Experimental results

Q: What quadrupole splitting has been measured for Sr3Sc2O5Fe2As2 (I4/mmm, at 298 K, by Mössbauer spectroscopy, on a polycrystal, for Fe)?
A: 0.19 mm/s.

Q: What quadrupole splitting has been measured for EuFe2As2 (I4/mmm, at room temperature, by Mössbauer spectroscopy, on a powder, for Fe)?
A: 0.118 mm/s.

Q: What quadrupole splitting has been measured for AuCN (P6mm, by Mössbauer spectroscopy, for Au)?
A: 7.95 mm/s.

Q: What quadrupole splitting has been measured for FeGa3 (P42/mnm, at room temperature, by Mössbauer spectroscopy, on a powder, for Fe)?
A: 0.31 mm/s.